Li2BaGeSe4 is a semiconductor whose band gap is 2.4 eV. Ba2GdInSe5 has a band gap of 2.24 eV. BaZnSnSe4 is characterized by a band gap of 1.88 eV. Na2In2GeSe6 (E_g = 2.47 eV) is a semiconductor.